Consider europium sulfide, which has a band gap of about 1.65 eV. EuV2BiO8 possesses a band gap of about 2.64 eV. LaErS3's band gap is around 1.6 eV. Eg(Er3GaS6) = 3.08 eV.